The band gap is 1.2 eV for Sb₂Se₃, 1.56 eV for PrLuSe₃, 1.82 eV for ZnIn₂Se₄ and 2.2 eV for ZnGa₂Se₄.